The band gap in Ag₅P(S₂Cl)₂ amounts to approximately 2.71 eV. What is the band gap of cobalt diphosphide? It is approximately 0.34 eV.